Ba1.724H2.447Cl (Eg = 3.1 eV) is a wide-gap material. Cs2SnI0.43Cl5.57's forbidden gap is 3.32 eV. The forbidden gap is 3.66 eV in Sr2ZnO2Cl2, against 3.65 eV in Gd3WO6Cl3.